- Sm4Se3O4 (Amm2): unit cell (measured) a = 8.401 Å
- LiAlSi2O6 (C2/c): unit cell (measured) 9.69 Å³ per atom
- C10H7N (P21/c, 180 K): unit cell (measured) a = 5.919 Å, b = 12.03 Å, c = 11.026 Å
- Bi0.8Sb1.2S3 (Pnma): unit cell (measured) b = 3.878 Å
- B2Os (Pmmn): unit cell (measured) a = 2.872 Å, b = 4.684 Å, c = 4.096 Å, 9.18 Å³ per atom
- TaB2 (P6/mmm, polycrystal): unit cell (measured) a = 3.067 Å
- Cr2F5 (C2/c): unit cell (measured) 12.87 Å³ per atom
- Zn0.9Mg0.1O (P63mc): unit cell (measured) a = 3.251 Å, c = 5.195 Å